SnS0.83Se1.17 is characterized by an energy gap of around 1.53 eV.

For Cu2FeSnS4, the energy gap is 1.5 eV.

Going from SnSe0.9Te0.1 to SnCl2, the energy gap rises from 0.76 eV to 3.9 eV.

CsSnBr0.99Cl2.01 is a semiconductor whose energy gap is about 2.42 eV.

What is the energy gap of PtSn? It has none, as it is a metal.

The conduction band of NaK3Sn3Se8 lies approximately 2.2 eV above its valence band.

Take the energy gap of Cs2Sn2Br3I3 to be 1.56 eV.

How wide is the energy gap in CsInSn2S6? It's around 2.47 eV.

For Tl4SnSe4, Eg = 1.5 eV.